Bandgap
- ditungsten boride: 0 eV
- LiLaMgWO6: 3.7 eV
- Mo0.91W0.09Te2: 0.98 eV
- zirconium tungstate (ZrW2O8): 4.0 eV
- IrW3: 0 eV
- Zn0.4Mg0.6WO4: 4.76 eV
- Pr3WO6Cl3: 3.34 eV
- strontium magnesium tungstate (Sr2MgWO6): 3.6 eV
- NaLa(WO4)2: 4.07 eV
- NaFe(WO4)2: 2.3 eV